By experiment, one obtains for CaMg(CO3)2 (R-3) an elastic constant C12 of 68.5 GPa.
Measurements on SF6 (Im-3m, 221 K) yield an elastic constant C12 of 2.22 GPa.